Table 5. Energy gap of some solids
Material	$E_g$ (eV)
UIrGe	0
germanium arsenide (GeAs)	0.8
lanthanum monogermanide (LaGe)	0
Cu7GeSe5I	1.37
Ti3GeC2	0
Li2CdGeS4	3.15